Bandgap
- Ca0.999Eu0.001MgSi2O6: 7.9 eV
- Na2In2SiS6: 3.27 eV
- Sr3MgSi2O8: 5.96 eV
- ZrSiS: 0 eV
- Tl2SiS3: 2.6 eV
- CaAlSi: 0 eV